Take the band gap of CsPbBr0.3Cl2.7 to be approximately 2.86 eV. Cs2TeBr6 is a semiconductor. Its band gap is approximately 2.2 eV. Cs2SnI3.18Br2.82 is a semiconductor with a band gap of approximately 1.52 eV. CsCuBr3 has a 1.8 eV band gap.